LiInO2 ($E_g$ = 4.0 eV) is a wide-gap material.

How wide is the bandgap in LiF? It's 13.7 eV.

With a bandgap of 3.27 eV, Li0.5Zn0.5Ge1.5Ga0.5N3 is a wide-gap material.

For Li2CdSiS4, $E_g$ = 3.76 eV.

LiBr possesses a bandgap of 7.6 eV.

$E_g$(Li4MgGe2S7) = 4.12 eV.